Band gap
- ZrSe₂: 1.2 eV
- Cu2ZnSn0.8Si0.2Se4: 1.3 eV
- Na₈Mn₂(Ge₂Se₆)₂: 1.95 eV
- SnS1.76Se0.24: 1.95 eV
- BaFe₂Se₃: 0.25 eV
- Sr0.25Pb1.75GeSe4: 1.45 eV